| Material | $E_g$ (eV) |
|---|---|
| silver metaperiodate | 1.69 |
| TlPb2Br3I2 | 2.53 |
| germanium(II) iodide (GeI2) | 2.59 |
| bismuth selenoiodide (BiSeI) | 1.32 |
| Cs2Au2I6 | 1.31 |
| thallium lead triiodide | 2.3 |
| C24H56BiI9N4 | 1.58 |
| rubidium hexaiodoplatinate(IV) (Rb2PtI6) | 1.33 |
| Bi2ClIO2 | 1.86 |
| cesium magnesium iodide (CsMgI3) | 4.8 |